CrAg(PS3)2 is a semiconductor whose band gap is 1.32 eV. Cs2Hg3S4 has a 2.81 eV band gap.